For Ag1.5Cu1.5PS4, E_g = 2.37 eV.

The bandgap in LiLa3GeS7 amounts to 3.02 eV.

How wide is the bandgap in Tl2Sn(AsS3)2? It's approximately 1.68 eV.

AgSbS2's bandgap is 1.72 eV.

Hf3Co(CuS4)2 is characterized by a bandgap of 0.22 eV.

The conduction band of KSnAsS5 lies approximately 2.11 eV above its valence band.